Laboratory data

[experimental] C4HBr2O2 (C2/m, 293 K): unit cell = 16.09 Å³ per atom
[experimental] LaFeO3 (Pnma, powder, orthorhombic perovskite, Pnma setting): unit cell = a = 5.565 Å, b = 7.855 Å, c = 5.556 Å
[experimental] CsH (Pm-3m, powder, 100 K): unit cell = a = 3.82 Å
[experimental] InSbMoO6 (P21212, orthorhombic layered van der Waals oxide): unit cell = a = 5.163 Å, b = 5.355 Å, c = 9.007 Å